composition & method & linear thermal expansion coefficient [10⁻⁶/K] \\
\hline
Bi2Te3 (R-3m, in the basal plane, 295 K) & experiment & 14 \\
La1.7Ca0.3NiO4 (I4/mmm, ceramic, tetragonal K2NiF4-type, 313 to 573 K) & experiment & 13 \\
V2AlC (P63/mmc, powder, in the basal plane, 298 to 1073 K) & experiment & 9.1 \\
ZrSiO4 (I41/amd, along c, 293 to 793 K) & experiment & 5.4 \\
Pt0.79Rh0.21 (Fm-3m, solid solution, 273.15 K) & experiment & 8.763 \\
PdSn4 (Aea2, along c, 298 K) & experiment & 28.18 \\
BaGa4Se7 (Pc, along b, 293 to 573 K) & experiment & 10.76 \\
AlN (P63mc, in the basal plane, 300 K) & experiment & 3.042 \\
Co0.6Ni0.4Zr2 (I4/mcm, in the basal plane, 303 to 573 K) & experiment & 14 \\
Pd2Si (P-62m, powder, in the basal plane, 295 to 1073 K) & experiment & 19.4 \\
Fe2.92Ge1.02Te2 (P63/mmc, in the basal plane, 295 K) & experiment & 13.9 \\
BN (P63/mmc, hexagonal layered (h-BN), along c, 300 K) & experiment & 38 \\
Ti4AlN3 (P63/mmc, polycrystal, 298 to 1370 K) & experiment & 9.7 \\
InP (F-43m, 300 K) & experiment & 4.6 \\
Al2O3 (R-3c, along c, 273 K) & experiment & 6.141 \\
LaRhC2 (P41, powder, in the basal plane, 295 K) & experiment & 8.8 \\